Another example is Ge(BiTe2)2, with an energy gap of 0.2 eV.

Eg(Cd2GeO4) = 3.15 eV.

Nb5Ge3 is a metal (Eg = 0 eV).

Nd4(GeS4)3 (Eg = 2.62 eV) is a semiconductor.